Values from experiment

[lab-measured] MgB2 (P6/mmm): Lowering of the superconducting transition temperature of MgB2 when 5% of the Mg is replaced by Co (positive means lower than undoped), as quoted from Li et al. 2010: value = 3.3 K
[lab-measured] GaFe3 (Pm-3m, polycrystal): Curie temperature (ferro- or ferrimagnetic to paramagnetic) of fcc L12-type Fe3Ga with about a third of the Fe replaced by Mn, Fe51Mn26Ga23: value = 736 K
[lab-measured] VO2 (P42/mnm, powder): Metal-insulator transition temperature (rutile to the distorted insulating phase) of VO2 with 10% of V replaced by Ru; about 340 K without Ru, and no sharp transition is seen above 10% Ru: value = 247 K
[lab-measured] CoPt (P4/mmm): Curie temperature (ferromagnetic to paramagnetic) of bulk chemically ordered L1_0 CoPt; the middle of three literature values listed in a review: value = 750 K
[lab-measured] Cr2F5 (C2/c): Ferrimagnetic ordering temperature of CrVF5, which is Cr2F5 with half of the Cr (the trivalent site) replaced by V in the same C2/c structure type. Unsubstituted Cr2F5 is tabulated as antiferromagnetic below 40 K, so the order turns ferrimagnetic with no shift in temperature: value = 40 K
[lab-measured] MnGaCo2 (Fm-3m, film, 60 nm): Ferromagnetic Curie temperature (uncertainty 5 K) of a 60 nm Co2MnGa(001) film on MgO, against 694 K quoted for the bulk: value = 700 K
[lab-measured] Eu(PPd)2 (I4/mmm): Néel temperature for antiferromagnetic order of the Eu moments when all P in EuPd2P2 is replaced by As (x = 1, EuPd2As2): value = 11 K
[lab-measured] MnSi (P213): Helimagnetic ordering temperature under a hydrostatic pressure of 0.69 GPa (about 30 K at ambient pressure): value = 19.76 K
[lab-measured] Sb2Te (P-3m1, polycrystal): Ferromagnetic Curie temperature of Sb1.98Mn0.02Te (Mn replacing 1% of the Sb in Sb2Te): value = 8.6 K
[lab-measured] EuO (Fm-3m, film, 5 nm): Ferromagnetic Curie temperature of a 5 nm EuO film between Cu and Y layers (bulk EuO: 69 K): value = 65 K
[lab-measured] TlI (Cmcm, nanostructure): Temperature at which 8.4 nm TlI nanocrystals begin to transform from the orthorhombic (Cmcm) structure to the cubic CsCl type on heating at ambient pressure; the two phases coexist up to 493 K: value = 443 K
[lab-measured] Al2CuO4 (Fd-3m, powder): Spin-glass freezing temperature of CuAl2O4 with no Al replaced by Ga (x = 0): value = 2.3 K
[lab-measured] Co3(SnS)2 (R-3m, powder): Ferromagnetic Curie temperature with 30% of the S replaced by Se (Co3Sn2S1.4Se0.6); Se lowers it from 171-177 K in the pure compound: value = 149.1 K
[lab-measured] Eu(SiIr)2 (I4/mmm, (001) face): Onset temperature of in-plane ferromagnetic order in the first buried Eu layer (fourth atomic layer) under the Si-terminated (001) cleavage face of a bulk EuIr2Si2 crystal, whose interior does not order magnetically: value = 48 K
[lab-measured] Mn2AlB2 (Cmmm): Curie temperature (lower of two steps, into the ferromagnetic phase) with 64% of the Mn replaced by Fe: value = 110 K
[lab-measured] Pt (Fm-3m, polycrystal): Melting temperature of fcc Pt under a pressure of 27 GPa (the temperature itself, not its shift); uncertainty ±150 K: value = 3260 K